Cu2BaSnS4
Forbidden gap: 1.95 eV

Gd2SnSe5
Forbidden gap: 1.7 eV

CsSnIBr2
Forbidden gap: 1.65 eV

AuSn
Forbidden gap: 0 eV

Cu1.95Zn1.1Sn0.96Se4
Forbidden gap: 1.01 eV

SiSn2S4
Forbidden gap: 2.0 eV

Cu6Sn5
Forbidden gap: 0 eV

K2SnAs2S6
Forbidden gap: 1.89 eV

Ge0.946Sn0.054
Forbidden gap: 0.61 eV

Cu2Sn3S7
Forbidden gap: 0.93 eV